Some typical values of the band gap are 0 eV for Re24Sc5, 0 eV for NbReSi, 0 eV for rhenium, 0 eV for rhenium(VI) oxide (ReO3), 0.15 eV for ReSi1.75 and 0 eV for ReBe22.